| Crystal | E_g (eV) |
|---|---|
| U2PtC2 | 0 |
| U3Si2 | 0 |
| UIr | 0 |
| UPd2Ga | 0 |